Ga₂Mo₂C
Energy gap: 0 eV

U₂PtC₂
Energy gap: 0 eV